Consider KLaTiO4, which has a band gap of about 4.09 eV.

Y4Ti(SeO)4 possesses a band gap of 0.32 eV.

Another example is K0.5Bi0.5TiO3, with a band gap of approximately 3.01 eV.

The valence and conduction bands of LiCu3TiSe4 are separated by about 1.86 eV.

Ti3SiC2 is a metal ($E_g$ = 0 eV).

Consider Cs2TiBr6, which has a band gap of 1.8 eV.